Experimental results

formula & method & value [1e-3 muB^-2] \\
\hline
CoS2 (Pa-3): Magnetovolume coupling constant (relative volume change on ferromagnetic ordering per squared Co moment; positive means expansion): lower end of the reported range of 1e-3 to 2e-3 per muB^2 & experiment & 1 \\